SiP₂ is characterized by an energy gap of 2.0 eV.

CePtSi₂ is a metallic conductor, and has no energy gap.

SiAs is characterized by an energy gap of around 1.45 eV.

How wide is the energy gap in OsSi₂? It's approximately 1.4 eV.

With an energy gap of 2.47 eV, SiHO0.14 is a semiconductor.

Nb₅SiB₂ has an energy gap of 0 eV. It is a metal.